RbSmGeSe4 is a semiconductor whose bandgap is approximately 2.2 eV.

RbSn2Br5 has a 3.08 eV bandgap.

It takes 10.9 eV to lift an electron across the bandgap of RbCaF3.

The bandgap of RbGeCl3 is 3.9 eV.

RbF is an insulator whose bandgap is 10.3 eV.

Consider RbCuZrSe3, which has a bandgap of 0.95 eV.

Rb3Sb exhibits a bandgap of around 1.0 eV.

With a bandgap of 4.84 eV, Rb3Na(MoO4)2 is a wide-gap material.

What is the bandgap of RbV3Sb5? It has none, as it is a metal.

The bandgap of Rb4Pb(PSe4)2 is about 2.22 eV.